La₃WO₆Cl₃ is a wide-gap material. Its band gap is about 3.84 eV.

PbVO₃Cl has a 2.25 eV band gap.